CeRhAl₄Si₂ is metallic, so its band gap is 0 eV.

CeMo₂Si₂C is a metal ($E_g$ = 0 eV).

The conduction band of magnesium metasilicate (MgSiO₃) lies around 8.8 eV above its valence band.

Pentamolybdenum trisilicide is a metal ($E_g$ = 0 eV).

ThIrSi is a metallic conductor, and has no band gap.

The valence and conduction bands of Y₄AlSiNO₈ are separated by 4.56 eV.

What is the band gap of triiron silicide (Fe₃Si)? It has none, as it is a metal.

HfIrSi has no band gap: it is a metal.

For LaPt₃Si, the band gap is zero.

What is the band gap of thorium disilicide (ThSi₂)? It has none, as it is a metal.